The forbidden gap in K₂FeGe₃Se₈ amounts to around 1.95 eV.

What is the forbidden gap of SmMo₆Se₈? It has none, as it is a metal.

Take the forbidden gap of CuGaSe₂ to be about 1.68 eV.

Cu2GeS1.8Se1.2 (Eg = 1.43 eV) is a semiconductor.